| compound | value [muB], lab-measured |
|---|---|
| InSb (F-43m, film, 10 K): Saturation magnetic moment per Fe atom at 10 K in InSb with 16% of the In replaced by Fe | 3.39 |
| La2CoPtO6 (P21/c, powder, P21/n setting, 12 K): Ordered magnetic moment per Co atom (magnitude, spin plus orbital) at 12 K in the antiferromagnetic state of La2CoPtO6, with propagation vector (-1/2, 0, 1/2) and components (0.8, 0, 2.7) muB along a, b, c in the P21/n setting | 2.8 |